Bandgap
- Ag1.5Cu1.5PS4: 2.37 eV
- Ag3CuS2: 1.05 eV
- Ag2SnTe3: 0.08 eV
- AgSbO3 (ilmenite): 2.4 eV